Some typical values of the band-gap energy are 2.8 eV for Ba3Sc1.5In0.5O5Cu2S2, 1.1 eV for AgIn5Se8, 0 eV for URhIn5, 2.6 eV for In2O3(ZnO)3, 4.27 eV for LiIn(IO3)4 and 2.29 eV for ZnIn2S4 (hexagonal).